Mn(SbO2)2
Energy gap: 2.65 eV

Li2PdO3
Energy gap: 2.29 eV

Ba2In2Si3O10S
Energy gap: 4.64 eV

vanadyl molybdate (VMoO5)
Energy gap: 1.6 eV

Ca3Al2Ge3O12
Energy gap: 6.0 eV

yttrium phosphate (YPO4)
Energy gap: 8.1 eV